Mg2Ge0.6Si0.4 has a 0.75 eV band gap. GeSe2 has a 2.5 eV band gap. Take the band gap of Ge3Bi2Te6 to be 0.24 eV. For GeO2 (rutile), Eg = 4.68 eV. The accepted value for the band gap of GeAs is around 0.8 eV. With a band gap of about 3.39 eV, SrMnGe2O6 is a wide-gap material. For FeGe2, the band gap is zero. For HfGeTe4, Eg = 0.6 eV. Mn5Ge3 is a metal, with no band gap. SrZnGeS4 possesses a band gap of about 3.63 eV.